The valence and conduction bands of SrCuO₂ are separated by 1.42 eV.

CuIn₃Se₅ is characterized by a bandgap of 1.21 eV.

Cu2ZnSn0.5Ge0.5S4 has a bandgap of 1.94 eV.

KHfCuS₃ is a semiconductor with a bandgap of 1.7 eV.

For K₃Cu₃Th₂S₇, Eg = 2.49 eV.

With a bandgap of around 1.65 eV, CuBaSiTe₃ is a semiconductor.